How wide is the forbidden gap in lithium cobalt(II) phosphate? It's 4.6 eV. The forbidden gap of Li2SrTa2O7 is 3.9 eV. Take the forbidden gap of lithium bromide to be 7.6 eV. Al2La is a metallic conductor, and has no forbidden gap.